Reported measurements

Measurements on ScZnPd (Cmcm) yield a unit cell of a = 4.295 Å, b = 9.077 Å, c = 5.279 Å.
Measurements on BaTiO3 (P4mm, powder, 295 K) yield a unit cell of a = 3.992 Å, c = 4.027 Å.
Measurements on Al2Os (I4/mmm) yield a unit cell of a = 3.162 Å, c = 8.302 Å.
Measurements on Ti0.7Nb0.3S2 (P-3m1) yield a unit cell of a = 3.393 Å, c = 5.743 Å.
By experiment, one obtains for Ba3Fe3Se7 (P63mc) a unit cell of a = 10.843 Å, c = 7.384 Å, 28.92 Å³ per atom.
By experiment, one obtains for Al1.995Fe0.005SiO5 (Pnma, 296 K) a unit cell of a = 7.672 Å.
By experiment, one obtains for BaGe2S5 (Fd-3m) a unit cell of a = 14.899 Å, 25.84 Å³ per atom.
Measurements on Ag2Te3Mo3O16 (C2, 293 K) yield a unit cell of b = 11.296 Å.
By experiment, one obtains for CrSb (P63/mmc, hexagonal NiAs-type) a unit cell of c = 5.47 Å.
Measurements on PuSi2 (I41/amd) yield a unit cell of a = 3.968 Å, c = 13.71 Å.
Measurements on BiMnVO5 (P-1) yield a unit cell of a = 6.912 Å, b = 6.991 Å, c = 5.354 Å.
Measurements on AmCl3 (P63/m, powder) yield a unit cell of a = 7.39 Å, c = 4.234 Å.